ZrRhSi is metallic, so its band gap is 0 eV. For Rh3Y, the band gap is zero. Sc6RhTe2 has no band gap: it is a metal. CeRh3B2 has no band gap: it is a metal.